Task: give the experimental result for Hf3SnC2 (P63/mmc, polycrystal).
Answer: unit cell a = 3.316 Å, c = 19.611 Å

Q: What unit cell has been measured for BaNb3O6 (R3m)?
A: a = 11.433 Å, c = 3.495 Å, 13.19 Å³ per atom.

Task: give the experimental result for NaCoF4 (Pbcn, powder).
Answer: unit cell a = 4.965 Å, b = 5.516 Å, c = 10.8 Å

Q: What unit cell has been measured for TbNiGe2 (Cmcm, powder, 295 K)?
A: a = 4.095 Å, b = 16.681 Å, c = 4.077 Å.

Task: give the experimental result for NiS (P63/mmc).
Answer: unit cell a = 3.43 Å, c = 5.34 Å, 13.60 Å³ per atom

Q: What unit cell has been measured for BaTaS3 (P63/mmc)?
A: a = 6.846 Å, c = 5.744 Å, 23.31 Å³ per atom.

Task: give the experimental result for Ca2V2O7 (P-1).
Answer: unit cell a = 6.667 Å, b = 6.92 Å, c = 7.016 Å

Task: give the experimental result for AgHgSI (Pmma).
Answer: unit cell a = 10.159 Å, b = 4.647 Å, c = 9.849 Å

Task: give the experimental result for KMo2P3O13 (C2/c).
Answer: unit cell 14.18 Å³ per atom

Q: What unit cell has been measured for Co4Ta2O9 (P-3c1, trigonal buckled honeycomb)?
A: a = 5.17 Å, c = 14.13 Å.

Q: What unit cell has been measured for YCBr (C2/m)?
A: a = 6.953 Å.

Task: give the experimental result for MnH9C3O8 (P-1, 293 K).
Answer: unit cell 9.05 Å³ per atom

Task: give the experimental result for KMnP (P4/nmm).
Answer: unit cell a = 4.235 Å, c = 7.617 Å, 22.77 Å³ per atom

Q: What unit cell has been measured for KThCuS3 (Cmcm)?
A: a = 4.076 Å, b = 13.846 Å, c = 10.528 Å.

Q: What unit cell has been measured for LaCu3Cr4O12 (Im-3, powder, 300 K)?
A: a = 7.32 Å.

Q: What unit cell has been measured for C3H4O4N4Cl2 (Cc, 150 K)?
A: 12.22 Å³ per atom.

Task: give the experimental result for SrSi2 (P4132).
Answer: unit cell a = 6.535 Å, 23.26 Å³ per atom

Task: give the experimental result for Si5H6C4N2Cl10 (Pbcn, 293 K).
Answer: unit cell a = 12.904 Å, b = 13.186 Å, c = 12.688 Å, 19.99 Å³ per atom

Task: give the experimental result for LiNb0.7Ta0.3O3 (R3c).
Answer: unit cell a = 5.145 Å, c = 13.841 Å

Task: give the experimental result for LaTe (Fm-3m).
Answer: unit cell a = 6.422 Å, 33.11 Å³ per atom

Task: give the experimental result for Ag2HgGeS4 (Pmn21).
Answer: unit cell a = 8.025 Å, b = 6.868 Å, c = 6.596 Å

Task: give the experimental result for BaCa6P4O17 (C2/m, 294 K).
Answer: unit cell 13.06 Å³ per atom

Task: give the experimental result for GaMo4Se8 (F-43m, 300 K).
Answer: unit cell a = 10.202 Å, 20.42 Å³ per atom

Task: give the experimental result for Cu2.06Zn1.02Ge0.57Si0.41Se4 (I-4).
Answer: unit cell a = 5.595 Å, c = 10.983 Å

Task: give the experimental result for CaAlSi (P6/mmm, hexagonal C32 (AlB2 type), Al/Si disordered).
Answer: unit cell a = 4.189 Å, c = 4.4 Å

Q: What unit cell has been measured for Na5H7(Se2O9)2 (P-1)?
A: c = 9.957 Å.

Task: give the experimental result for SmLaNi7 (P63/mmc, hexagonal 2H, Ce2Ni7-type).
Answer: unit cell a = 5.025 Å, c = 24.464 Å

Task: give the experimental result for Mn2CoAl (F-43m, polycrystal).
Answer: unit cell a = 5.839 Å

Q: What unit cell has been measured for Mn3IrSi (P213)?
A: a = 6.5 Å.

Q: What unit cell has been measured for Cs2AgSbCl6 (Fm-3m, powder)?
A: a = 10.701 Å.

Q: What unit cell has been measured for KLiH6C6O7 (P-1, 300 K)?
A: 9.89 Å³ per atom.

Task: give the experimental result for YNi0.5Pt0.5Bi (F-43m).
Answer: unit cell a = 6.541 Å